Measured properties

Task: give the experimental result for Ti0.10Nb0.90C (Fm-3m, load 0.006 N).
Answer: nanoindentation hardness 32 GPa

Q: What nanoindentation hardness has been measured for LiTaO3 (R3c, (0001) face)?
A: 9 GPa.

Task: give the experimental result for LiNbO3 (R3c, load 0.025 N).
Answer: nanoindentation hardness 13 GPa

Task: give the experimental result for SrTiO3 (Pm-3m, (001) face).
Answer: nanoindentation hardness 9.5 GPa

Task: give the experimental result for TiC (Fm-3m, polycrystal, load 0.05 N, 300 K).
Answer: nanoindentation hardness 31 GPa

Task: give the experimental result for Ta2TiO7 (C2/m).
Answer: nanoindentation hardness 9 GPa

Q: What nanoindentation hardness has been measured for NiCoFeCr (Fm-3m, (100) face)?
A: 1.4 GPa.